| Crystal | Eg (eV) |
|---|---|
| ZnSnSb₂ | 0.4 |
| ZnCdSe₂ | 2.1 |